Pb2NbO2(SeO3)2Cl is characterized by a forbidden gap of 3.67 eV.

The forbidden gap of Pr3WO6Cl3 is 3.34 eV.

Lead(II) selenite (PbSeO3) has a forbidden gap of about 3.17 eV.

BaPd(SeO3)2 is a semiconductor whose forbidden gap is 2.15 eV.